| Compound | Eg (eV) |
|---|---|
| KSbP₂S₆ | 2.9 |
| EuZn₂Sb₂ | 0.45 |